{"formula": "Na2VP2O8 (P4bm, from Na₂VP₂O₈ to NaVP₂O₈, by electrochemical cycling, for Na)", "source": "experimental", "electrode voltage [V]": 3.8}
{"formula": "Na2RuO3 (C2/c, roughly, from Na₂RuO₃ to NaRuO₃, by charging at constant current, on a powder, for Na)", "source": "experimental", "electrode voltage [V]": 2.5}
{"formula": "NaMnO2 (C2/m, from about Na₀.₉₃MnO₂ to about Na₀.₇₀MnO₂, at room temperature, by potentiostatic intermittent titration, on a powder, for Na)", "source": "experimental", "electrode voltage [V]": 2.6}